Table 5. Bandgap of some solids
Material	E_g (eV)
CdTl2Se4	0.84
TlPb2Br0.5I4.5	2.39